Laboratory data

CsOH (Cmcm, 298.15 K) by measurement -> standard entropy 104.2 J/(mol K)
KHF2 (I4/mcm, 298.15 K) by measurement -> standard entropy 104.3 J/(mol K)